It takes about 1.99 eV to lift an electron across the band gap of Li3InP2. What is the band gap of Hg3In2Te6? It is 0.72 eV. The band gap of AuIn is 0 eV, as it is metallic. Bi2InTaO7 is known to have a band gap of approximately 2.81 eV.